Laboratory data

compound	value (measured) [A]
Na2MoO4 (Fd-3m, powder, 298 K): Tetrahedral W-O bond length at 298 K with all Mo replaced by W (the isostructural spinel end member Na2WO4, not a dilute dopant); longer than the Mo-O bond of 1.7716 A measured in pure Na2MoO4 in the same study	1.783
WO3 (P21/c, film): Spacing of the (200) planes (P21/n indices) in a monoclinic WO3 film with nominal 5 wt% Zn, essentially unchanged from 3.677 A in the undoped film	3.676